Some typical values of the bandgap are 8.7 eV for lanthanum phosphate (LaPO₄), 2.87 eV for La₅As₂S₉Cl₃, 0 eV for LaOs₂, 0 eV for La0.75Y0.25, 0 eV for La₃Ni₄Si₄ and 0 eV for GeLaPt.